Values from experiment

formula, source, value [nm3]
"CrSi2 (P6222, polycrystal): Unit-cell volume of CrSi2 made with tin in place of Si at nominal CrSi1.9Sn0.1: practically unchanged from 0.108155 nm3 without tin (0.10806 at nominal Sn0.05, 0.1079 at nominal Sn0.4). The samples hold up to 5% free beta-Sn, so the amount of tin in the lattice is unknown and may be far below nominal", experimental, 0.1082